Band gap
- BaIn₂O₄: 2.8 eV
- Ba₂V₂O₇: 3.09 eV
- BaCuTeF: 2.3 eV
- CsBaAsS₄: 2.91 eV
- BaCu₂S₂: 2.3 eV
- BaYSi₄N₇: 4.9 eV
- Ba₂ZnS₃: 3.18 eV
- Ba0.6Sr0.4TiO3: 3.1 eV
- Ba₂LaBiO₆: 1.6 eV
- Ba₂Sb₂O₂S₃: 2.78 eV